Table 8. Band gap of some solids
Material	$E_g$ (eV)
dicalcium cuprate	1.7
Ca₂Ge₇O₁₆	5.5